Reported measurements

Q: What unit cell has been measured for YN (Fm-3m)?
A: a = 4.88 Å.

Task: give the experimental result for WTe2 (Pmn21, monolayer, 1T' monolayer).
Answer: unit cell a = 3.6 Å, b = 6 Å

Task: give the experimental result for YbZnSn (P63mc).
Answer: unit cell a = 4.647 Å, c = 7.477 Å

Q: What unit cell has been measured for Eu2Ga3Ir (P63/mmc, powder, 293 K)?
A: a = 5.678 Å, c = 8.691 Å.

Task: give the experimental result for C7H10N2O2 (P-1).
Answer: unit cell 9.08 Å³ per atom

Task: give the experimental result for BiCa2VO6 (Cmc21).
Answer: unit cell a = 8.892 Å, b = 11.961 Å, c = 5.546 Å

Q: What unit cell has been measured for CaPd3O4 (Pm-3n, powder, cubic NaPt3O4 type)?
A: a = 5.747 Å.

Q: What unit cell has been measured for Ga (Cmcm, 220 K)?
A: a = 10.593 Å, b = 13.523 Å, c = 5.203 Å, 18.63 Å³ per atom.

Q: What unit cell has been measured for SiO2 (P1)?
A: 14.74 Å³ per atom.

Q: What unit cell has been measured for Bi0.95Sb0.05 (R-3m, 295 K)?
A: a = 4.521 Å, c = 11.81 Å.

Task: give the experimental result for RuB2 (Pmmn, powder, orthorhombic).
Answer: unit cell a = 4.646 Å, b = 2.866 Å, c = 4.046 Å

Q: What unit cell has been measured for FeF3 (R-3c)?
A: a = 5.194 Å, c = 13.335 Å, 12.98 Å³ per atom.